composition, source, highest zone-centre phonon [cm⁻¹]
"ZnCr2Se4 (Fd-3m, cubic normal spinel, 295 K)", experimental, 300
"InAgO2 (R-3m, 3-layer polytype, powder)", experimental, 614
"Ba3Rh(CN)3 (P63/m, powder)", experimental, 1728
"K4CdP2 (R-3m, powder)", experimental, 355
"Tl3VSe4 (I-43m, 300 K)", experimental, 365.9
"Si (Fd-3m, diamond cubic)", experimental, 520.4
"C10H8Br2Fe (P21, powder, 295 K)", experimental, 3110
YVO4 (I41/amd), experimental, 890
Mg2As0.8P1.2O7 (C2/m), experimental, 1203
"CuBi2O4 (P4/ncc, film, 700 nm, 295 K)", experimental, 589
CdP2 (P43212), experimental, 465.7
In2Si2O7 (C2/m), experimental, 1175
"BaRuO3 (R-3m, 9-layer polytype, 300 K)", experimental, 625
GaAs (F-43m), experimental, 267.5
"Ba2MgWO6 (Fm-3m, powder)", experimental, 813
C6H14N20O6 (P21/c), experimental, 3568
"BiTeI (P3m1, trigonal layered ambient-pressure phase)", experimental, 150
"NdFe3(BO3)4 (R32, powder)", experimental, 1302
"Lu3Al5O12 (Ia-3d, polycrystal, 295 K)", experimental, 864
"Ba2CaOsO6 (Fm-3m, roughly, at 10 K, by Raman scattering, on a polycrystal)", experimental, 796
"Si0.65Ge0.35 (Fd-3m, diamond-type random alloy, 300 K)", experimental, 499
"AlAs (F-43m, film, zinc blende)", experimental, 361
"K2ZnGeO4 (Pca21, powder)", experimental, 801.5
"BaFe2As2 (Fmmm, orthorhombic, stripe antiferromagnetic, 60 K)", experimental, 273